Take the band gap of KPAuSe3 to be 1.93 eV. What is the band gap of K8Na3Tl13? It has none, as it is a metal.